CuZr2
Band gap: 0 eV

CuGe2P3
Band gap: 0.9 eV

CuCrSnSe4
Band gap: 0.5 eV

RbCuTeS3
Band gap: 1.95 eV

SrCuO2
Band gap: 1.42 eV

Cu3YS3
Band gap: 1.78 eV